Reported measurements

As measured, KCl (Fm-3m, 300 K) is found to have a thermal conductivity of 7.1 W/(m K).
As measured, KP(HO2)2 (I-42d, along c, 295 K) is found to have a thermal conductivity of 1.35 W/(m K).
SiC (P63mc, 6-layer polytype, in the basal plane, 295 K) was studied experimentally, and its thermal conductivity equals 393 W/(m K).
As measured, CdGeAs2 (I-42d, 300 K) is found to have a thermal conductivity of 8.32 W/(m K).
As measured, Si3N4 (P63/m, along c, 300 K) is found to have a thermal conductivity of 180 W/(m K).
As measured, P (Cmce, along a, 295 K) is found to have a thermal conductivity of 86 W/(m K).
YErYbLuSi4O14 (C2/m, 295 K) was studied experimentally, and its thermal conductivity equals 4.3 W/(m K).
As measured, Cu3NbS3.8Se0.2 (P-43m, 323 K) is found to have a thermal conductivity of 3.57 W/(m K).
Si3NiP4 (I-42m, polycrystal, 300 K) was studied experimentally, and its thermal conductivity equals 10 W/(m K).
Zn0.94Mg0.06Se (F-43m, 295 K) was studied experimentally, and its thermal conductivity equals 9.109 W/(m K).
As measured, Pb0.6Sn0.4Te0.2Se0.8 (Fm-3m, subtracted, 295 K) is found to have a thermal conductivity of 0.56 W/(m K).
As measured, BN (P63/mmc, along c, 295 K) is found to have a thermal conductivity of 3.3 W/(m K).